Another example is Cs2HgSe2, with an energy gap of 2.9 eV.

Hg3AsSe4Br is known to have an energy gap of about 2.1 eV.

Eg(Hg2GeSe4) = 1.17 eV.

For InHg, the energy gap is zero.